Reported measurements

MgCO3 (R-3c, powder): Slope of the infrared carbonate out-of-plane bending band (ν2) against the Mg fraction in disordered (Mg,Cd)CO3, linear from CdCO3 (860.4 cm-1) to MgCO3; positive means that replacing Mg by Cd lowers the wavenumber by measurement -> value 25.6 cm-1 per unit Mg fraction
MgCO3 (R-3c, powder): Slope of the infrared carbonate in-plane bending band (ν4) against the Mg fraction in disordered (Mg,Cd)CO3, linear from CdCO3 (723.6 cm-1) to MgCO3; positive means that replacing Mg by Cd lowers the wavenumber by measurement -> value 25.8 cm-1 per unit Mg fraction